Bandgap
- Na₃Sn₂ClF₆: 3.88 eV
- PbCl₂: 4.88 eV